As2Se3
Band-gap energy: 2.1 eV

La4As3
Band-gap energy: 0 eV

Ga2.5As1.5Se1.5
Band-gap energy: 1.6 eV

As0.19P0.81
Band-gap energy: 0.2 eV